Forbidden gap
- Tl2SnHgSe4: 1.26 eV
- NaSnAs: 0.65 eV
- Na2SnO3: 4.2 eV
- KSnSb: 0.54 eV